Measured properties

## SiC (P63mc, 4-layer polytype): Maximum solubility of vanadium in SiC, as V atoms per unit volume
Measured results
value: 3 10^17 cm-3

## SiC (P63mc): Solubility limit of vanadium in SiC during sublimation growth, as V atoms per unit volume
Measured results
value: 4 10^17 cm-3